Values from experiment

RbBi2 (Fd-3m, calorimetric) | measured | Debye temperature 127 K
Lu2CoGa8 (P4/mmm, tetragonal, calorimetric) | measured | Debye temperature 301 K
In (I4/mmm) | measured | Debye temperature 112 K
Ca3Cr2Si3O12 (Ia-3d, elastic) | measured | Debye temperature 733 K
ScOs2 (P63/mmc, hexagonal Laves C14, MgZn2-type, calorimetric) | measured | Debye temperature 319 K
SrPt3P (P4/nmm, ceramic, tetragonal distorted antiperovskite (antipolar), calorimetric) | measured | Debye temperature 190 K
ZnSe (F-43m, elastic) | measured | Debye temperature 278.5 K
Fe0.635Ni0.365 (Fm-3m, elastic) | measured | Debye temperature 358 K
Mg3Sb0.995Bi0.995Te0.01 (P-3m1, calorimetric) | measured | Debye temperature 199 K
ZnO (P63mc, calorimetric) | measured | Debye temperature 440 K
LuPdBi (F-43m, half-Heusler (MgAgAs type), calorimetric) | measured | Debye temperature 194 K
SrTiO3 (I4/mcm, calorimetric) | measured | Debye temperature 495 K
La(AlGe)2 (P-3m1, calorimetric) | measured | Debye temperature 306 K
Al2Si2H4O9 (P1, powder, calorimetric) | measured | Debye temperature 500 K
LaTe3 (Cmcm, from the low-temperature heat capacity, on a single crystal) | measured | Debye temperature 180 K
CsBr (Pm-3m, elastic) | measured | Debye temperature 148.8 K
Ag (Fm-3m, elastic) | measured | Debye temperature 216 K
Nb3Sn (Pm-3n, A15, calorimetric) | measured | Debye temperature 228 K
La3Co4Sn13 (Pm-3n, polycrystal, calorimetric) | measured | Debye temperature 220 K
Zr2Ir (I4/mcm, tetragonal CuAl2 type, calorimetric) | measured | Debye temperature 209 K
Ti0.0833Hf0.0833Ta0.0833Nb0.75 (Im-3m, calorimetric) | measured | Debye temperature 243.9 K
Sn (I41/amd) | measured | Debye temperature 200 K
FeSiO3 (Pbca, elastic) | measured | Debye temperature 540 K
Ca3Ru2O7 (Cmc21, calorimetric) | measured | Debye temperature 480 K